With a bandgap of around 3.75 eV, Sr3V2O8 is a wide-gap material. Bi0.5Y0.5VO4 exhibits a bandgap of 2.7 eV. V3B2 is a metallic conductor, and has no bandgap. Lu0.5Pr0.5VO4 is known to have a bandgap of approximately 3.21 eV.